Experimental results

compound & method & unit cell \\
\hline
RuBr3 (Pmmn, 298 K) & experiment & a = 5.859 Å, b = 11.235 Å, c = 6.488 Å, 26.69 Å³ per atom \\
Nb3NiS6 (P6322) & experiment & a = 5.768 Å, c = 11.886 Å, 17.12 Å³ per atom \\
PAuClF3 (Pnma) & experiment & a = 18.366 Å, b = 5.411 Å, c = 4.65 Å, 19.26 Å³ per atom \\
C8H9NO2S (P-1, 200 K) & experiment & 9.81 Å³ per atom \\
In0.448Sn0.404Pd3.148 (I4/mmm) & experiment & a = 4.083 Å, c = 7.476 Å \\
MgAlBO4 (Pnma) & experiment & a = 9.878 Å, b = 5.675 Å, c = 4.328 Å, 8.66 Å³ per atom \\
Ba2ScRuO6 (Fm-3m, powder) & experiment & a = 8.121 Å \\
MnCuP (Pnma, powder) & experiment & a = 6.322 Å, b = 3.726 Å, c = 7.093 Å \\